TiB₂ has a gap of 0 eV. It is a metal. The gap of Sr₂Co(BO₃)₂ is 3.5 eV. YAl₃(BO₃)₄ is an insulator whose gap is approximately 7.5 eV. For ErIr₄B₄, the gap is zero. B₂OsY is metallic, so its gap is 0 eV. How wide is the gap in BAs? It's 1.82 eV.